Reported measurements

## SbPS4 (P-1, 293 K)
Measured results
unit cell: 25.58 Å³ per atom

## NbC0.60N0.40 (Fm-3m)
Measured results
unit cell: a = 4.451 Å

## Ca3CoIrO6 (R-3c, powder, 295 K)
Measured results
unit cell: a = 9.181 Å, c = 10.823 Å

## Y2Mo3O12 (Pba2, 293 K)
Measured results
unit cell: a = 10.302 Å, b = 10.324 Å, c = 10.572 Å, 16.54 Å³ per atom

## NiPbF6 (R-3)
Measured results
unit cell: a = 5.21 Å, c = 14 Å

## Fe3O4 (Fd-3m)
Measured results
unit cell: a = 8.394 Å, 10.56 Å³ per atom

## Zr6CoSb2 (P-62m, polycrystal)
Measured results
unit cell: a = 7.758 Å, c = 3.647 Å

## ZnO (P63mc, nanostructure)
Measured results
unit cell: a = 3.243 Å, c = 5.202 Å